Table 9. Band gap of some solids
Material	E_g (eV)
LuMo6S8	0
Lu	0
MgGeP2	2.0
Li0.02Mg0.99Zr0.99N2	2.0
CaMg1.42Zn0.58N2	2.8
MgTi2O5	3.6